Values from experiment

compound	value (experimental) [Cu atoms per formula unit]
MnNiSb (F-43m, polycrystal, 4 K): Cu fraction x in Ni(1-x)Cu(x)MnSb up to which the moment per formula unit, at 4 K and 10 kOe, stays almost unchanged from that of NiMnSb; it falls at higher x	0.7